Table 2. Gap of some solids
Material	$E_g$ (eV)
NaSnP	0.95
Cu1.95Zn1.1Sn0.96Se4	1.01